| Crystal | Eg (eV) |
|---|---|
| Y6Si2.5S14 | 2.4 |
| LaTmS3 | 1.6 |
| BiAgOS | 1.5 |
| AgLaSiS4 (P21/c) | 3.33 |
| Cu2BaSnSe2S2 | 1.63 |
| gallium sesquisulfide (Ga2S3) | 2.84 |
| silver aluminum sulfide (AgAlS2) | 3.13 |
| In8S2.82Te12.18 | 1.12 |
| FeC2(SN)2 | 3.2 |
| ZnSc2S4 | 2.1 |